The band gap is 1.5 eV for Sn2SbS2I3, 1.1 eV for Sn2S3, 3.88 eV for Na3Sn2ClF6 and 0.81 eV for Ag2SnSe3.